Table 8. Bandgap of some solids
Material	Eg (eV)
cobalt phosphosulphide (CoPS)	0.4
calcium lanthanum sulfide	2.7
thallium pentasulfide	1.5
Cd₂Hg₂Br₂S₂	2.41
arsenic trisulfide (As₂S₃)	2.5
Sr₂Sb₂S₃O₂	2.44